Laboratory data

## HfSiO4 (I41/amd, powder, 295 K): Pressure derivative dν/dP of the hafnon A1g SiO4 bending Raman mode at 450.3 cm-1, linear fit below 20.6 GPa at room temperature; positive means the mode stiffens on compression (no pressure medium, so not strictly hydrostatic)
Measured results
value: 1.1 cm-1/GPa

## C0.985B0.015 (Fd-3m, doped, cubic diamond): 1000 cm-1 band, below 14 GPa
Measured results
value: 0.8 cm-1/GPa

## GeO2 (P3221, powder): Pressure slope of the frequency of the 164 cm-1 E Raman mode of quartz-type GeO2 (positive = stiffens under compression)
Measured results
value: 0.95 cm-1/GPa

## InN (P63mc, film, 295 K): Linear hydrostatic pressure coefficient of the mixed A1-E1 LO Raman band of wurtzite InN, 595 cm-1 at zero pressure (positive: stiffens on compression)
Measured results
value: 4.8 cm-1/GPa

## Sb2S3 (Pnma, powder, 295 K): Linear coefficient, at zero pressure, of the 72.2 cm-1 Ag Raman mode's frequency under hydrostatic pressure (not uniaxial stress); positive means stiffening on compression
Measured results
value: 1.86 cm-1/GPa

## BAs (F-43m, zinc blende): 11B optical mode, 0 to about 20 GPa
Measured results
value: 4.34 cm-1/GPa

## LuCrO3 (Pnma, powder): Pressure slope of the Raman frequency of the Ag(4) CrO6 octahedral rotation (tilt) mode of LuCrO3, hydrostatic pressure up to about 20 GPa; positive means the mode stiffens on compression
Measured results
value: 2.21 cm-1/GPa

## La2O3 (P-3m1, powder): Linear pressure coefficient of the low-frequency A1g Raman mode of A-type La2O3 (190 cm-1 at zero pressure); positive means the wavenumber rises with pressure
Measured results
value: 2.19 cm-1/GPa